Zr₄Pd₂O is metallic, so its bandgap is 0 eV.

The bandgap of LaPd₂Ge₂ is 0 eV, as it is metallic.

The bandgap of LuPd₂Sn is 0 eV, as it is metallic.

ThPd₂B₂C has no bandgap: it is a metal.